Measured properties

[measured] ZrS2O12H8 (Fddd, powder, at 589 nm, greatest principal value): refractive index = 1.7
[measured] K2Zn2S3O12 (P213, powder, at 589 nm): refractive index = 1.6